It takes 7.5 eV to lift an electron across the bandgap of YAl₃(BO₃)₄.

Take the bandgap of GaFeO₃ to be approximately 2.7 eV.